| Material | Band gap (eV) |
|---|---|
| Cs3BAs2 | 1.8 |
| Y3Os8B6 | 0 |
| La2CaB10O19 | 8.3 |
| HfB2 | 0 |
| LuNiBC | 0 |
| LaBS3 | 3.18 |
| CeRh3B2 | 0 |
| NH4Zn2BO3Cl2 | 6.53 |
| LuB2C2 | 0 |
| Sr2Co(BO3)2 | 3.5 |